- WTe2 (Pmn21, nanostructure, 1 layer): in-plane stiffness (experimental) 105.9 N/m
- BN (P63/mmc, monolayer, hexagonal monolayer): in-plane stiffness (experimental) 290 N/m